| Crystal | E_g (eV) |
|---|---|
| YVSe2O8 | 2.7 |
| Lu0.5Pr0.5VO4 | 3.21 |
| manganese pyrovanadate (Mn2V2O7) | 1.75 |
| Ti0.9688V0.0312O2 | 3.22 |